KInSn₂S₆
Forbidden gap: 2.17 eV

KSmGeSe₄
Forbidden gap: 2.2 eV

KSnAs
Forbidden gap: 0.65 eV

K₂La₂Ti₃O₁₀
Forbidden gap: 3.6 eV